Ti0.885Cr0.112O0.0018 (Im-3m, 295 K) | experimental | Young's modulus 102 GPa
TiBe12 (I4/mmm, polycrystal) | experimental | Young's modulus 294.9 GPa
NiAl (Pm-3m) | experimental | Young's modulus 188 GPa
AlRu (Pm-3m, polycrystal) | experimental | Young's modulus 271 GPa